Some typical values of the gap are 3.35 eV for RbTiPO5, 5.79 eV for RbZn2BBr2O3, 1.95 eV for RbPAuSe3 and 0.88 eV for RbSb.